| Compound | Band gap (eV) |
|---|---|
| SrSnO₃ | 4.16 |
| ErMn₆Sn₆ | 0 |
| Na₂SrSnS₄ | 3.12 |
| SnS0.4Se1.6 | 1.41 |
| PbSnS₃ | 1.05 |
| LaSn₃ | 0 |
| Ag₂SnSe₃ | 0.81 |
| SnBr₂ | 3.4 |
| Cs₂HgSn₃S₈ | 2.72 |
| SrZnSnSe₄ | 2.14 |